As measured, Ag2HgSe2O6 (Pbca) is found to have a unit cell of a = 6.821 Å, b = 11.237 Å, c = 16.876 Å, 14.70 Å³ per atom.
Nb0.846Hf0.154As (I41md) was studied experimentally, and its unit cell equals a = 3.473 Å, c = 11.787 Å.
As measured, AlHO2 (Pmn21) is found to have a unit cell of a = 2.832 Å, b = 4.224 Å, c = 4.713 Å, 7.05 Å³ per atom.
As measured, KNaCaSi4O11 (P-1, 293 K) is found to have a unit cell of 13.76 Å³ per atom.